AgBi(PS₃)₂ is known to have a band gap of 1.7 eV. The band gap of CaPd₂Bi₂ is 0 eV, as it is metallic.